Table 6. Band gap of some solids
Material	E_g (eV)
La5Ge3	0
Na2La2Ti3O10	3.5
LaBi2ClO4	2.79
Sr0.97La0.03TiO3	3.12
LaFe2As2	0
CuLaPbS3	1.5